Forbidden gap
- Co(SiP)3: 1.46 eV
- Co3Si: 0 eV
- Si0.096Ge0.882Sn0.022: 0.74 eV
- SrSi6N8: 3.6 eV